Experimental results

Task: give the experimental result for Al1.984Fe0.054Si0.972O5 (Pnma).
Answer: unit cell b = 5.776 Å

Task: give the experimental result for Mn1.1Fe0.9P0.5As0.44Ge0.06 (P-62m, hexagonal Fe2P-type, 298 K).
Answer: unit cell a = 6.206 Å

Task: give the experimental result for Nb0.792V0.208C (Fm-3m).
Answer: unit cell a = 4.43 Å

Q: What unit cell has been measured for Ni3P4H48N2O30 (C2/m, 296 K)?
A: 8.48 Å³ per atom.

Task: give the experimental result for TiRh (P4/mmm).
Answer: unit cell a = 2.988 Å, c = 3.35 Å, 14.95 Å³ per atom

Task: give the experimental result for NiH7C5N2ClO4 (Pna21, 293 K).
Answer: unit cell a = 10.63 Å, b = 11.543 Å, c = 7.19 Å, 11.03 Å³ per atom

Task: give the experimental result for Ta2AgF12 (P-1).
Answer: unit cell 14.84 Å³ per atom

Task: give the experimental result for Pb2Pd(SeO3)2Cl2 (P21/c, 293 K).
Answer: unit cell a = 8.378 Å, b = 5.255 Å, c = 13.157 Å

Q: What unit cell has been measured for Ce2P2AuO (C2/m, 293 K)?
A: a = 15.152 Å, b = 4.246 Å, c = 9.992 Å.

Q: What unit cell has been measured for H5C6N2OF (P21/c, 293 K)?
A: 10.53 Å³ per atom.

Task: give the experimental result for Cs2TeI6 (Fm-3m, 293 K).
Answer: unit cell a = 11.691 Å

Q: What unit cell has been measured for NbFe(PbO3)2 (Cm, 2 K)?
A: a = 5.677 Å, b = 5.662 Å, c = 4.02 Å.

Q: What unit cell has been measured for KGdP4O12 (P21/c, 293 K)?
A: 13.55 Å³ per atom.

Task: give the experimental result for Th3B2C3 (P2/m).
Answer: unit cell b = 3.773 Å

Task: give the experimental result for C6H15O4N2Br (P21, 299 K).
Answer: unit cell 9.84 Å³ per atom

Task: give the experimental result for Ba4Ir3O10 (P21/c).
Answer: unit cell 15.01 Å³ per atom